The bandgap is 2.44 eV for Cu3NbS3.4Se0.6, 0 eV for OsNb3, 3.97 eV for LiNb0.55Ta0.45O3, 1.8 eV for K7NbAs4, 2.6 eV for RbPb2Nb3O10 and 0 eV for Nb2InC.